Values from experiment

[measured] Fe2O3 (Pna21, nanostructure, epsilon, orthorhombic): B0' from third-order Birch-Murnaghan fit: value = 3.8 1
[measured] PbCl2 (Pnma, powder): Pressure derivative B0' = dB/dP of the bulk modulus of cotunnite PbCl2, from the fit of cell volume against pressure below 16 GPa that gives B0 = 34 GPa (positive: it stiffens under compression): value = 7.4 1